How wide is the band gap in SrNdCuS3? It's about 1.94 eV.

The conduction band of distrontium magnesium disilicate (Sr2MgSi2O7) lies 7.0 eV above its valence band.